Experimental results

When NaH (Fm-3m, 298.15 K) is measured, the standard entropy is 40 J/(mol K). When Hf (P63/mmc, 298.15 K) is measured, the standard entropy is 44 J/(mol K). Researchers measured BaF2 (Fm-3m, 298.15 K) and found that its standard entropy is 96 J/(mol K). When Zn2GeO4 (R-3, 298.15 K) is measured, the standard entropy is 145 J/(mol K). Researchers measured TlAgTe (Pnma, give or take 2, the lower of two values that differ by 6%, at 298 K, by electromotive force measurements) and found that its standard entropy is 169 J/(mol K). Researchers measured InAs (F-43m, 298.15 K) and found that its standard entropy is 76 J/(mol K). Researchers measured SiO2 (P41212, 298.15 K) and found that its standard entropy is 43 J/(mol K). Researchers measured Ni2SiO4 (Pnma, olivine, 298 K) and found that its standard entropy is 128 J/(mol K). Researchers measured In2O3 (Ia-3, 298.15 K) and found that its standard entropy is 104 J/(mol K). When NdAlO3 (R-3c, 298.15 K) is measured, the standard entropy is 99 J/(mol K). When CaFeSi2O6 (C2/c, 298.15 K) is measured, the standard entropy is 174 J/(mol K). When Ag2S (P21/c, 298.15 K) is measured, the standard entropy is 143 J/(mol K).